ZnSiP2
Band gap: 2.1 eV

MgZn
Band gap: 0 eV

Zn0.07Cd0.93S
Band gap: 2.5 eV

Na2Zn2S3
Band gap: 3.6 eV

ZnSiAs2
Band gap: 1.7 eV

Cu2ZnSiTe4
Band gap: 1.47 eV

ZnBi2O6
Band gap: 1.8 eV

In2O3(ZnO)3
Band gap: 2.6 eV

ZnAl2Se4
Band gap: 3.5 eV

Zn3P2
Band gap: 1.5 eV